formula, source, value [times lower]
"GaCuTe2 (I-42d): Factor by which the lattice thermal conductivity of CuGaTe2 falls (unsubstituted value divided by the alloy's) when more than 30% of the Cu atoms are replaced by Ag; a rounded figure, with the temperature not stated", experimental, 4